{"formula": "Cr2CuO4 (I-42d)", "source": "experimental", "unit cell": "a = 6.04 Å, c = 7.78 Å, 10.1 Å³ per atom"}